- Bi2Te3 (R-3m, rhombohedral tetradymite): unit cell (experimental) a = 4.384 Å, c = 30.487 Å
- C4H16B4N4 (C2/c, 100 K): unit cell (experimental) a = 7.502 Å, b = 11.701 Å, c = 10.004 Å
- ZnAg2C4S4N4 (C2/c, 178 K): unit cell (experimental) 19.50 Å³ per atom
- S (Pbcn): unit cell (experimental) a = 18.58 Å, b = 13.181 Å, c = 8.6 Å, 26.33 Å³ per atom
- NaSbF6 (Pa-3): unit cell (experimental) a = 8.18 Å, 17.10 Å³ per atom
- HfB2 (P6/mmm): unit cell (experimental) a = 3.142 Å, c = 3.476 Å
- Li2ZnGeSe4 (Pc, powder): unit cell (experimental) b = 6.865 Å
- Ag2Se (P21/c, nanostructure): unit cell (experimental) a = 4.296 Å, b = 6.998 Å
- Ba2V4Cd3O15 (P212121): unit cell (experimental) a = 7.206 Å, b = 9.978 Å, c = 19.617 Å, 14.69 Å³ per atom
- Hf11Ga10 (I4/mmm): unit cell (experimental) a = 10.282 Å, c = 14.73 Å, 18.54 Å³ per atom
- Tb3Cu4Ge4 (Immm): unit cell (experimental) a = 4.198 Å, b = 6.636 Å, c = 13.934 Å, 17.64 Å³ per atom
- CaCO3 (R-3c): unit cell (experimental) a = 4.976 Å, c = 16.992 Å, 12.14 Å³ per atom
- NiPtF6 (R-3): unit cell (experimental) a = 5.005 Å
- BaIr2P2 (I4/mmm, ThCr2Si2-type tetragonal): unit cell (experimental) a = 3.947 Å, c = 12.559 Å
- FeBr2 (P-3m1): unit cell (experimental) a = 3.78 Å
- K3Sb (P63/mmc): unit cell (experimental) a = 6.025 Å, c = 10.693 Å, 42.02 Å³ per atom
- La3MnGaS7 (P63): unit cell (experimental) a = 10.215 Å, c = 6.024 Å
- KErS2 (R-3m): unit cell (experimental) a = 3.994 Å
- Tb3Te2Li3O12 (Ia-3d, powder, 295 K): unit cell (experimental) a = 12.349 Å
- KH2C2SO4F3 (P21/c, 130 K): unit cell (experimental) 13.96 Å³ per atom
- Cs2Hg3H2I8O (Cm, 296 K): unit cell (experimental) 36.67 Å³ per atom
- KRb2InF6 (Fm-3m, 298 K): unit cell (experimental) a = 9.091 Å, 18.78 Å³ per atom
- B (R-3m, alpha-rhombohedral, hexagonal setting, 90 K): unit cell (experimental) a = 4.909 Å, c = 12.57 Å
- Sr2CuTe0.6W0.4O6 (I4/m): unit cell (experimental) a = 5.432 Å, c = 8.44 Å
- Cs2AgSbCl6 (Fm-3m, powder): unit cell (experimental) a = 10.713 Å
- SnPd3 (Pm-3m): unit cell (experimental) a = 3.975 Å
- Rb2Zn5Sb4 (Cmcm, 200 K): unit cell (experimental) a = 12.398 Å, b = 7.552 Å, c = 12.451 Å, 26.49 Å³ per atom
- Ba2PCl (R-3m): unit cell (experimental) a = 4.631 Å, c = 22.71 Å
- FeSnF6 (R-3, powder): unit cell (experimental) c = 14.06 Å
- Nd2SO6 (I222, 300 K): unit cell (experimental) a = 4.12 Å, b = 4.223 Å, c = 13.349 Å, 12.90 Å³ per atom
- K2CuPbN6O12 (Fm-3): unit cell (experimental) a = 10.672 Å, 13.81 Å³ per atom
- LiCl (Fm-3m, 300 K): unit cell (experimental) a = 5.14 Å